Some typical values of the band-gap energy are 1.15 eV for Sr₃SbN, 6.1 eV for SrHfO₃, 4.75 eV for Sr₅Ta₄O₁₅, 0.25 eV for SrIr₄In₂Ge₄, 3.5 eV for BaSrZnWO₆ and 1.65 eV for Sr1.3Pb0.7GeSe4.